composition	core-level binding energy (measured) [eV]
YH2 (Fm-3m, give or take 0.2, for the 3d5/2 line, counted from the Fermi level, by hard x-ray photoemission, on a film, for Y)	156.4